Ca5Al2Sb6 is a semiconductor. Its band gap is around 0.5 eV.

How wide is the band gap in CaLa2Ti3O10? It's 3.4 eV.

Pb3Ca is a metallic conductor, and has no band gap.

The band gap of Pb0.4Ca0.3Sr0.3MoO4 is around 3.4 eV.

CaHg has a band gap of 0 eV. It is a metal.

CALGO (CaGdAlO4) exhibits a band gap of approximately 4.5 eV.

The band gap of Ca3Ir4Ge4 is 0 eV, as it is metallic.

Calcium pyroniobate (Ca2Nb2O7)'s band gap is about 4.3 eV.

What is the band gap of Ca3Mn2O7? It is 1.29 eV.

What is the band gap of Ca2Si5N8? It is around 4.96 eV.